FeGa2.466Al0.534 is a narrow-gap material whose band gap is about 0.35 eV. Fe3Th7 has a band gap of 0 eV. It is a metal. For CaRbFe4As4, the band gap is zero. AgFeSe2 is a narrow-gap material with a band gap of approximately 0.23 eV. The band gap in PbFe0.5Nb0.5O3 amounts to about 2.67 eV. For Lu2Fe3Si5, the band gap is zero.